Researchers measured Sn0.95Mn0.05O2 (P42/mnm) and found that its unit cell is a = 4.734 Å, c = 3.182 Å.
Researchers measured C7H13InO2 (P-1, 90 K) and found that its unit cell is 9.91 Å³ per atom.
When KAsOF4 (P21/c) is measured, the unit cell is 14.38 Å³ per atom.
When TaFeTe3 (P21) is measured, the unit cell is 25.28 Å³ per atom.
When SmMnSi (P4/nmm, powder) is measured, the unit cell is a = 4.047 Å, c = 7.255 Å.
When C7H7NS4W (P-1, 296 K) is measured, the unit cell is 13.30 Å³ per atom.
Researchers measured Fe1.961Cu0.039O3 (R-3c, film) and found that its unit cell is a = 5.025 Å, c = 13.733 Å.
When CrPt3 (Pm-3m) is measured, the unit cell is a = 3.874 Å.